Pb0.88Ge0.12Se and Sr3Ge2O4Se3 have energy gaps of 0.28 and 2.96 eV, respectively.

YCr6Ge6 has an energy gap of 0 eV. It is a metal.

What is the energy gap of Li2Mg2Ge2S6? It is around 3.18 eV.